Researchers measured LaLuO3 (P-3m1) and found that its unit cell is c = 6.12 Å.
When InGaAs2 (F-43m) is measured, the unit cell is a = 5.848 Å.
Researchers measured BiSbO4 (C2/c) and found that its unit cell is c = 5.452 Å.
When Na2ZnP4H16O20 (P21/c, 298 K) is measured, the unit cell is 9.91 Å³ per atom.
Researchers measured Sr3As4 (Fdd2) and found that its unit cell is a = 14.84 Å, b = 17.89 Å, c = 5.97 Å, 28.30 Å³ per atom.
Researchers measured Ni0.81Fe0.19 (Fm-3m, fcc solid solution) and found that its unit cell is a = 3.547 Å.
Researchers measured CuH2C3SN (Ama2, 293 K) and found that its unit cell is a = 7.343 Å, b = 8.592 Å, c = 12.889 Å, 12.71 Å³ per atom.
Researchers measured Gd2Mo2C3 (C2/m, 293 K) and found that its unit cell is 15.07 Å³ per atom.
Researchers measured BaHgO2 (R-3m, powder) and found that its unit cell is a = 4.099 Å, c = 19.355 Å.
When ScIr (Pm-3m) is measured, the unit cell is a = 3.206 Å.
When Ba8Ga16Si30 (Pm-3n, ceramic, type-I clathrate) is measured, the unit cell is a = 10.554 Å.
When Sr3P2O8 (R-3m, 300 K) is measured, the unit cell is a = 5.388 Å, c = 19.786 Å, 12.76 Å³ per atom.
Researchers measured GaS (R3m, 3-layer polytype, powder) and found that its unit cell is a = 3.601 Å, c = 23.38 Å.
Researchers measured NaGaSi2O6 (C2/c) and found that its unit cell is 10.44 Å³ per atom.
When CdH8Pb2C4Br2O4 (P-1, 293 K) is measured, the unit cell is 14.27 Å³ per atom.
When In0.944Pd2.06Cu0.996 (I4/mmm) is measured, the unit cell is a = 4.101 Å, c = 7.144 Å.
When C5H5ON5 (P21/c, 120 K) is measured, the unit cell is 8.75 Å³ per atom.
Researchers measured CCl3 (Pnma, 293 K) and found that its unit cell is a = 11.536 Å, b = 10.179 Å, c = 6.401 Å, 23.49 Å³ per atom.
When C10H5ClF2N2OS (P-1, 296 K) is measured, the unit cell is a = 6.929 Å, b = 7.33 Å, c = 12.179 Å.
When PrHSe (P63/mmc) is measured, the unit cell is a = 4.022 Å.
When Li9Al4 (C2/m, 298 K) is measured, the unit cell is 17.16 Å³ per atom.
When BeH2O2 (P212121, 50 K) is measured, the unit cell is a = 4.526 Å, b = 4.632 Å, c = 7.019 Å, 7.36 Å³ per atom.
When NaSbGeO5 (C2/c) is measured, the unit cell is a = 6.712 Å, b = 8.881 Å, c = 7.211 Å.
When LiBC (P63/mmc, hexagonal layered, ordered B-C layers) is measured, the unit cell is a = 2.75 Å, c = 7.058 Å.